Reported measurements

- FeS6Ta3 (P6322, at 10 K, by magnetisation measurements, on a single crystal): direction of the moments (experimental) along c